Measured properties

Ho2S3 (P21/m, by differential scanning calorimetry, on a polycrystal) | measured | heat of fusion 47.7 kJ/mol
K2CO3 (P63/mmc) | measured | heat of fusion 28 kJ/mol
LiNO3 (R-3c, give or take 0.28, by differential scanning calorimetry, on a powder) | measured | heat of fusion 24.3 kJ/mol